Sr₂TiO₄'s forbidden gap is 3.52 eV.

Ti₄AlN₃ is metallic, so its forbidden gap is 0 eV.

Co0.3333TiS2 is a metal, with no forbidden gap.

E_g(Ti0.95Sb0.05O2) = 3.1 eV.

CaBi₄Ti₄O₁₅ has a wider forbidden gap (3.36 eV) than TiIrSb (2.4 eV).

TiSi has no forbidden gap: it is a metal.

Tb₄Ti(SeO)₄ exhibits a forbidden gap of around 0.33 eV.

The accepted value for the forbidden gap of SrLa₄Ti₄O₁₅ is approximately 3.82 eV.

Gd₂Ti₂O₇ (E_g = 3.5 eV) is a wide-gap material.